The accepted value for the band gap of Rb₃Na(MoO₄)₂ is about 4.84 eV. RbNdTa₂O₇ possesses a band gap of 4.54 eV. RbSmGeSe₄ is known to have a band gap of 2.2 eV. RbSn₂Br₅ is characterized by a band gap of 3.08 eV. Consider RbHfCuS₃, which has a band gap of 1.7 eV. Consider Rb₂SnBr₃Cl₃, which has a band gap of 3.14 eV. How wide is the band gap in RbAuCl₄? It's 2.37 eV. RbHg has a band gap of 0 eV. It is a metal. For PuPt₂In₇, the band gap is zero. PuS ($E_g$ = 0.24 eV) is a narrow-gap material.